BaGa2GeS6
Bandgap: 3.26 eV

InPS4
Bandgap: 3.44 eV